Gd₄Sb₃ has no band gap: it is a metal.

Gd₃WO₆Cl₃ is a wide-gap material whose band gap is 3.65 eV.